Band gap
- Li0.062Ni0.938O: 3.89 eV
- NdCoAsO: 0 eV
- MgCu2O3: 1.0 eV
- CsIO3: 4.2 eV
- PbO2: 1.7 eV
- LiCoPO4: 4.6 eV